With a band gap of around 6.8 eV, NH4H2PO4 is an insulator.

C20H6F12N2S2 is a semiconductor. Its band gap is approximately 2.91 eV.

C8H6Cl2N2 possesses a band gap of 3.8 eV.

Take the band gap of KTaN2 to be about 2.5 eV.